Table 3. Band gap of some solids
Material	$E_g$ (eV)
In8S2.82Te12.18	1.12
zinc telluride (ZnTe)	2.26
indium(II) telluride	0.22
zirconium pentatelluride	0.07
nickel orthotellurate	2.6
gadolinium monotelluride	0
Cd0.245Hg0.755Te	0.14
CsTe2O6	1.36
NaScTe2	1.2
CuGaSe0.75Te1.25	1.44